Reported measurements

Q: What unit cell has been measured for Ti0.9808Bi0.0192O2 (I41/amd)?
A: a = 3.791 Å, c = 9.501 Å.

Task: give the experimental result for K7NbS6O24 (R-3).
Answer: unit cell a = 15.106 Å, c = 9.254 Å, 16.04 Å³ per atom

Task: give the experimental result for TiPtGe (Pnma, powder).
Answer: unit cell a = 6.381 Å

Q: What unit cell has been measured for PH14C4ClO (C2/c, 173 K)?
A: 10.14 Å³ per atom.

Task: give the experimental result for TlAgSe (Pnma).
Answer: unit cell a = 7.476 Å, b = 4.638 Å, c = 8.69 Å, 25.11 Å³ per atom

Q: What unit cell has been measured for La10Er9S27 (C2/m)?
A: 23.57 Å³ per atom.

Task: give the experimental result for BaCu2As2 (I4/mmm, ThCr2Si2 type, 300 K).
Answer: unit cell a = 4.445 Å, c = 10.073 Å

Task: give the experimental result for CoZn13 (C2/m).
Answer: unit cell a = 13.306 Å, b = 7.535 Å, c = 4.992 Å

Task: give the experimental result for Nd4Se3O4 (Amm2).
Answer: unit cell a = 8.457 Å

Q: What unit cell has been measured for Sr2NiReO6 (I4/m)?
A: a = 5.545 Å, c = 7.918 Å.

Q: What unit cell has been measured for KYbS2 (R-3m, 301 K)?
A: a = 3.962 Å, c = 21.81 Å, 24.70 Å³ per atom.

Q: What unit cell has been measured for H12PbC4Br4N2 (P21/c, 298 K)?
A: 14.08 Å³ per atom.

Q: What unit cell has been measured for K3UO2F5 (I41/a)?
A: a = 9.16 Å, c = 18.167 Å, 17.32 Å³ per atom.

Q: What unit cell has been measured for ZnO (P63mc, ceramic, wurtzite)?
A: a = 3.251 Å, c = 5.209 Å.

Task: give the experimental result for H5C2NO2 (P21, 103 K).
Answer: unit cell 8.99 Å³ per atom

Task: give the experimental result for BaLiCoF6 (P21/c).
Answer: unit cell 13.24 Å³ per atom